Laboratory data

Cu2O (Pn-3m, cuprite) | experimental | static permittivity 7.1
LaMnO3 (Pnma, powder) | experimental | static permittivity 18